Take the band gap of La2NiO4 to be about 4.0 eV. For LaRhP, the band gap is zero. LaRh3 is a metallic conductor, and has no band gap. RbLaTa2O7 is a wide-gap material whose band gap is around 3.88 eV.